Reported measurements

By experiment, one obtains for C2H4N3 (P21/c, 93 K) a unit cell of 9.19 Å³ per atom. By experiment, one obtains for Mn3Cu0.5Ga0.5N0.91 (Pm-3m, 10 K) a unit cell of a = 3.899 Å. By experiment, one obtains for Cr2B (Fddd, powder) a unit cell of a = 4.261 Å, b = 7.402 Å, c = 14.704 Å. By experiment, one obtains for GdRu4Sn6 (I-42m) a unit cell of c = 9.776 Å.